InPS4 is a wide-gap material. Its band gap is around 3.44 eV.

The band gap is 4.74 eV in Ni3(PO4)2, against 2.2 eV in GaP0.8As0.2.

The valence and conduction bands of CdGeP2 are separated by around 1.8 eV.

Ge30P16Te8 (Eg = 0.62 eV) is a semiconductor.

LaCo2P2 has no band gap: it is a metal.